The band gap is 1.93 eV for EuErCuS3 and 2.81 eV for Rb2Au2Cd2S4.